Experimental results

[measured] BaPdI4O12 (P1, 293 K): unit cell = 16.6 Å³ per atom
[measured] UBe13 (Fm-3c, powder, NaZn13-type cubic, 300 K): unit cell = a = 10.26 Å
[measured] HfN0.80 (Fm-3m, film): unit cell = a = 4.54 Å
[measured] BaBiO3 (C2/m, powder): unit cell = c = 6.19 Å
[measured] K3CaV5O15 (Cmme): unit cell = a = 15.69 Å, b = 25.95 Å, c = 7.8 Å, 16.5 Å³ per atom
[measured] CeRu2PC (Cmcm): unit cell = b = 10.97 Å
[measured] VTeH7C2NO5 (P21/c, 100 K): unit cell = 9.9 Å³ per atom
[measured] C8H12Br2O (P-1, 293 K): unit cell = 10.1 Å³ per atom